How wide is the gap in C18H14N2O2S2? It's 2.46 eV. The gap of Ga2Mo2C is 0 eV, as it is metallic.